CrAg(PS3)2 is known to have a band gap of about 1.32 eV. The band gap of KSrPS4 is around 3.92 eV. MoRuP has no band gap: it is a metal. P2Pd3S8 is a semiconductor. Its band gap is about 2.12 eV. The band gap of Ga1.04In0.96P2 is 1.9 eV. For V3PN, the band gap is zero.